The bandgap is 4.36 eV for ZnTa₂O₆, 1.4 eV for Ag₅IO₆, 1.7 eV for Ba₂PbO₄, 2.3 eV for Nb₂SnO₆, 1.97 eV for Cu₂WO₄, 3.0 eV for AgNb0.35Ta0.65O3, 1.42 eV for SrCuO₂, 1.92 eV for AgInO₂, 6.0 eV for Sc₂O₃ and 1.72 eV for Sr₂Sb₂Se₃O₂.